Experiments find that Mg3(PO4)2 (P21/c, powder, 298 K) has a formation enthalpy of -3780 kJ/mol.
Experiments find that KO2 (I4/mmm, 298.15 K) has a formation enthalpy of -285 kJ/mol.
Experiment gives Mg2Ni (P6222, by calorimetry) a formation enthalpy of -40 kJ/mol.
Experiments find that CuSbS2 (Pnma, powder, 298 K) has a formation enthalpy of -127 kJ/mol.
Experiments find that ZnCr2O4 (Fd-3m) has a formation enthalpy of -1540 kJ/mol.
Experiments find that ZrB2 (P6/mmm, 298 K) has a formation enthalpy of -323 kJ/mol.
Experiments find that KBF4 (Pnma, 298 K) has a formation enthalpy of -1880 kJ/mol.
Experiment gives Cu2NiSn (Fm-3m, 298 K) a formation enthalpy of -56 kJ/mol.
Experiments find that CoH2SO5 (C2/c, 298.15 K) has a formation enthalpy of -1200 kJ/mol.
Experiments find that HfAl1.28Zn1.72 (Pm-3m, 300 K) has a formation enthalpy of -171 kJ/mol.
Experiments find that Li2UO4 (Pnma, 298.15 K) has a formation enthalpy of -1970 kJ/mol.
Experiment gives KF (Fm-3m, 298 K) a formation enthalpy of -569 kJ/mol.